With an energy gap of 1.55 eV, Ag₂In₂GeSe₆ is a semiconductor.

Going from copper germanium selenide (Cu₂GeSe₃) to CsSn0.28Ge0.72Br3, the energy gap rises from 0.78 eV to 2.3 eV.

Rb₄GeP₄Se₁₂ exhibits an energy gap of 2.0 eV.

Ba₄Ge₃S₉Cl₂ exhibits an energy gap of approximately 2.91 eV.

Na₄MgGe₂Se₆ exhibits an energy gap of 2.53 eV.

What is the energy gap of germanium monophosphide (GeP)? It is approximately 0.9 eV.

Cs₂CdGe₃S₈ has a 3.38 eV energy gap.

Ba₃GeO is known to have an energy gap of about 0.58 eV.

Sr₃GeOSe₄ (Eg = 3.52 eV) is a wide-gap material.